$E_g$(Nb₂SnO₆) = 2.3 eV. The accepted value for the band gap of Nb₂Sn₂O₇ is approximately 2.3 eV. Zr0.75Nb0.25B2 is metallic, so its band gap is 0 eV. The band gap of Nb₅Ge₃ is 0 eV, as it is metallic.